composition & method & vacancy formation energy [eV] \\
\hline
Cu (Fm-3m, by positron annihilation) & experiment & 1.3 \\